The band gap in HgIn₂Se₄ amounts to 1.45 eV.

Hg₂Na has no band gap: it is a metal.

The band gap of KHgC₄ is 0 eV, as it is metallic.

Cd₄HgTe₅ has a band gap of 1.05 eV.

The conduction band of Hg₄BiS₂Cl₅ lies about 2.52 eV above its valence band.

The band gap in HgIBr amounts to approximately 2.7 eV.